Measured properties

Researchers measured Pd (Fm-3m) and found that its plasma energy is 5.46 eV. Researchers measured YB6 (Pm-3m) and found that its plasma energy is 5.2 eV. When NiSi2 (Fm-3m) is measured, the plasma energy is 4.6 eV. Researchers measured IrTe2 (P-3m1, roughly, in the basal plane, at 300 K, by optical reflectance, on a single crystal) and found that its plasma energy is 4.84 eV.